In the laboratory, CoAs3 (Im-3) shows a unit cell of a = 8.206 Å, 17.26 Å³ per atom.
In the laboratory, CoHO2 (R-3m, 3-layer polytype, powder) shows a unit cell of a = 2.85 Å, c = 13.18 Å.
In the laboratory, HgSe (F-43m) shows a unit cell of a = 6.078 Å, 28.07 Å³ per atom.
According to lab measurements, BaHf0.057Zr0.943S3 (Pnma) has a unit cell of a = 7.064 Å, b = 9.983 Å, c = 7.018 Å.
According to lab measurements, C10H6Cl4GaNSe2 (P-1, 295 K) has a unit cell of 15.53 Å³ per atom.
According to lab measurements, EuTiO3 (Pm-3m, powder, cubic perovskite, 300 K) has a unit cell of a = 3.905 Å.
According to lab measurements, Fe3P2H3O11 (Pbcn) has a unit cell of a = 8.031 Å, b = 9.518 Å, c = 9.749 Å, 9.81 Å³ per atom.
According to lab measurements, Ba0.8Eu0.2ZrO3 (Pm-3m, 300 K) has a unit cell of a = 4.182 Å.
In the laboratory, C20H8N2S4 (P21, 298 K) shows a unit cell of a = 12.581 Å.
According to lab measurements, Cs6InAs3 (P21/m) has a unit cell of a = 10.469 Å, b = 6.356 Å, c = 12.208 Å.
According to lab measurements, NaGaSi2O6 (C2/c, clinopyroxene (beta, low-density form), 295 K) has a unit cell of a = 9.553 Å, b = 8.698 Å, c = 5.268 Å.
According to lab measurements, H10C5S2O5 (P-1, 293 K) has a unit cell of 9.98 Å³ per atom.